Bismuthyl fluoride is a wide-gap material whose gap is 3.6 eV. Another example is lithium fluoride (LiF), with a gap of 13.7 eV. The accepted value for the gap of barium magnesium tetrafluoride (BaMgF4) is 9.5 eV. Lithium lutetium fluoride (LiLuF4) is an insulator. Its gap is about 11.0 eV. Zinc fluoride (ZnF2) possesses a gap of 7.0 eV. CsPbCO3F's gap is about 4.15 eV. The accepted value for the gap of nickel fluoride (NiF2) is 9.0 eV. It takes 2.97 eV to lift an electron across the gap of titanium oxyfluoride (TiOF2). It takes approximately 4.08 eV to lift an electron across the gap of BaSrInO3F. It takes 2.24 eV to lift an electron across the gap of Sr2SnSe3F2.